Cu2CdSiS4
Band gap: 2.45 eV

Ca2SnS4
Band gap: 2.32 eV

Li2ZnSiS4
Band gap: 3.9 eV

KCu3S2
Band gap: 1.46 eV